Experiment gives HgS (P3121, at 620 nm, in the basal plane, 295 K) a refractive index of 2.9028.